RbAuCl4
Band gap: 2.37 eV

Cs2KBiCl6
Band gap: 3.35 eV

CsPbBr2Cl
Band gap: 2.57 eV

ThNCl
Band gap: 3.79 eV

DyOCl
Band gap: 5.72 eV

ZnHg3S2Cl4
Band gap: 2.65 eV

Cs2SnCl6
Band gap: 3.9 eV

Ca2CuO2Cl2
Band gap: 2.04 eV

CsCl
Band gap: 8.3 eV

PbVO3Cl
Band gap: 2.25 eV